LaNiO3
Band gap: 0 eV

LaFe4As12
Band gap: 0 eV

LaGe
Band gap: 0 eV

La3TaO7
Band gap: 4.6 eV

LaCl3
Band gap: 7.0 eV

CsZnLaTe3
Band gap: 2.12 eV